Bandgap
- BiNa: 0 eV
- sodium tetrathiovanadate (Na₃VS₄): 2.1 eV
- Na₂La₂Ti₃O₁₀: 3.5 eV
- Na₂ZnSn₂S₆: 2.71 eV
- Na₆ZnS₄: 3.47 eV
- sodium bromide (NaBr): 7.5 eV
- NaSbTe₂: 0.47 eV
- Na₄MgGe₂Se₆: 2.53 eV
- Na₆Si₃S₈O: 3.57 eV
- Na0.5Bi2.5Nb2O9: 3.46 eV